Take the bandgap of CrOCl to be 2.8 eV.

Consider C16H22Cl6F2N2Sn, which has a bandgap of 4.24 eV.